With a gap of 3.0 eV, Na6ZnSe4 is a semiconductor. What is the gap of Zn2NBr? It is around 3.28 eV. The valence and conduction bands of ZnSnP2 (chalcopyrite) are separated by around 1.66 eV. Sr2Ni0.8Zn0.2TeO6 is a wide-gap material whose gap is 3.76 eV. For Zn2GeO4, the gap is about 4.68 eV. The gap in SrZn2P2 amounts to around 1.7 eV.